Na2H10SO5 (Cmcm) was studied experimentally, and its unit cell equals a = 6.48 Å, b = 12.54 Å, c = 8.69 Å, 9.8 Å³ per atom.
As measured, ZrC0.79O0.21 (Fm-3m) is found to have a unit cell of a = 4.69 Å.